Reported measurements

ErRhIn5 (P4/mmm) | experimental | unit cell a = 4.58 Å, c = 7.38 Å
CeSi4Ni9 (I4/mcm) | experimental | unit cell a = 7.85 Å, c = 11.45 Å, 12.6 Å³ per atom
Tm0.75Tb0.25Al2 (Fd-3m, 295 K) | experimental | unit cell a = 7.8 Å
PrNiO3 (Pnma) | experimental | unit cell a = 5.39 Å, b = 7.62 Å, c = 5.42 Å, 11.1 Å³ per atom
Cd0.959Ni0.041S (P63mc, film) | experimental | unit cell a = 4.15 Å, c = 6.73 Å
Dy5Pt2In4 (Pbam, polycrystal, 295 K) | experimental | unit cell a = 7.99 Å, b = 18.06 Å
C8H5NO2 (P-1, 296 K) | experimental | unit cell 10.6 Å³ per atom
Ag3PO4 (P-43n) | experimental | unit cell a = 6 Å, 13.5 Å³ per atom
Ca5Hg3 (I4/mcm) | experimental | unit cell a = 8.19 Å, c = 14.7 Å, 30.8 Å³ per atom
PIBr6 (Pnma, 200 K) | experimental | unit cell a = 9.37 Å, b = 7.57 Å, c = 15.03 Å, 33.3 Å³ per atom
Li2MoO4 (Fd-3m, powder) | experimental | unit cell a = 8.45 Å
Ti (P63/mmc, powder, alpha, hcp) | experimental | unit cell a = 2.95 Å
Sc6CoTe2 (P-62m, polycrystal, 295 K) | experimental | unit cell c = 3.78 Å
RbAu5 (P6/mmm) | experimental | unit cell a = 5.76 Å, c = 4.44 Å, 21.3 Å³ per atom
YCo3 (R-3m) | experimental | unit cell a = 5.02 Å, c = 24.38 Å, 14.8 Å³ per atom
Sr3Ge2P4 (P21/c) | experimental | unit cell a = 7.46 Å, b = 18.14 Å, c = 7.26 Å
Eu2TeMo6H36O42 (P-1) | experimental | unit cell 10.1 Å³ per atom
NbF4 (I4/mmm, powder) | experimental | unit cell a = 4.08 Å, c = 8.16 Å
LiAl2Pt (Fm-3m) | experimental | unit cell a = 5.99 Å, 13.4 Å³ per atom
Ti4.92Si2.768Al0.312 (P63/mcm) | experimental | unit cell a = 7.47 Å, c = 5.16 Å
GdMg2 (Fd-3m) | experimental | unit cell a = 8.57 Å, 26.3 Å³ per atom
Nb0.86Ti0.14N (Fm-3m, 10 nm) | experimental | unit cell a = 4.34 Å
VOPO4 (P42/mbc, powder) | experimental | unit cell a = 9.05 Å, c = 8.61 Å
Rb2SnAs2 (Ibam) | experimental | unit cell a = 7.45 Å, b = 13.97 Å, c = 6.94 Å, 36.2 Å³ per atom
C5H6Cl2HgI2N2 (P-1, 150 K) | experimental | unit cell 16.7 Å³ per atom
K2Mn2Be3F12 (P213, 293 K) | experimental | unit cell a = 10.07 Å, 13.5 Å³ per atom
LaAl2Ag3 (P6/mmm) | experimental | unit cell c = 4.51 Å
SmP2H2CO6 (C2/m, 100 K) | experimental | unit cell 11.7 Å³ per atom
SnH4(NF)2 (C2/m, powder) | experimental | unit cell a = 10.7 Å, c = 5.05 Å
SrLaCuS3 (Pnma, Ba2MnS3 type, orthorhombic, Pnma setting, 300 K) | experimental | unit cell a = 8.17 Å, b = 4.07 Å, c = 16.04 Å
CeNi8CuGe4 (I4/mcm, tetragonal, CeNi9Ge4 type with Ni/Cu disorder) | experimental | unit cell a = 7.98 Å, c = 11.84 Å
Cs7Fe4F15 (P21/c) | experimental | unit cell a = 7.9 Å, b = 11.08 Å, c = 11.82 Å